CoTa₂O₆
Energy gap: 3.22 eV

PbS₃Ta
Energy gap: 0 eV

Cu₃TaS₄
Energy gap: 2.75 eV

Hg₂Ta₂O₇
Energy gap: 1.8 eV